The bandgap is 2.15 eV in Na₈Eu₂(Ge₂S₆)₂, against 0.16 eV in BaFe₂S₃. Ti₃S is a metallic conductor, and has no bandgap. K₂SnAs₂S₆ is a semiconductor whose bandgap is 1.89 eV. For SmMo₆S₈, the bandgap is zero. NdMo₆S₈ is metallic, so its bandgap is 0 eV.